Re₂Zr has a bandgap of 0 eV. It is a metal.

Ge₂Zr is a metal ($E_g$ = 0 eV).

ZrB is metallic, so its bandgap is 0 eV.

What is the bandgap of ZrAl? It has none, as it is a metal.

Ba2Hf0.96Zr1.04S6 has a bandgap of approximately 1.92 eV.

The bandgap of Ni₅Zr is 0 eV, as it is metallic.